CuGaS1.5Se0.5
Forbidden gap: 2.29 eV

sodium antimony disulfide
Forbidden gap: 1.73 eV